Laboratory data

Researchers measured CuAlO2 (R-3m, rhombohedral delafossite) and found that its highest zone-centre phonon is 767.2 cm⁻¹.